For KSnSb, the bandgap is 0.54 eV.

Potassium pentadecaphosphide (KP₁₅) has a 1.8 eV bandgap.

The valence and conduction bands of potassium bromide are separated by around 7.4 eV.

It takes approximately 2.3 eV to lift an electron across the bandgap of KBiP₂S₆.